Table 2. Energy gap of some solids
Material	$E_g$ (eV)
Y₂InSbO₇	2.62
Yb₃In₃Ge₂Au	0
Eu₃In₂P₄	0.5
AgIn₂	0